BaB2O4
Forbidden gap: 6.2 eV

LaBiSSeO
Forbidden gap: 0.5 eV

Na2HC3N3O3
Forbidden gap: 5.06 eV

Sr0.95Ti0.995Cu0.005O3
Forbidden gap: 3.3 eV

EuV2BiO8
Forbidden gap: 2.64 eV

HoFeO3
Forbidden gap: 2.07 eV